The forbidden gap is 1.9 eV in iron oxychloride (FeOCl), against 0.84 eV in Sr3SiO.

E_g(cadmium orthogermanate) = 3.15 eV.

Ba2ScTaO6 is a wide-gap material whose forbidden gap is approximately 4.66 eV.

Consider Ti0.9375V0.0625O2, which has a forbidden gap of 2.91 eV.

What is the forbidden gap of Ba2Ti2Fe2As4O? It has none, as it is a metal.

Consider LaOCuS, which has a forbidden gap of 3.1 eV.

Calcium tin oxide (CaSnO3) has a wider forbidden gap (4.4 eV) than KBiFe2O5 (1.6 eV).

Barium indium oxide has a 2.94 eV forbidden gap.